HgEuGeSe4 is a semiconductor with a band gap of around 1.97 eV. How wide is the band gap in Cs2HfCl6? It's around 5.6 eV.